The band gap of BiPdTe is 0 eV, as it is metallic.

Bi₄Br₃IO₄ exhibits a band gap of 2.02 eV.

It takes approximately 0.89 eV to lift an electron across the band gap of Sr₃BiN.

The band gap of Bi₅O₇I is approximately 2.59 eV.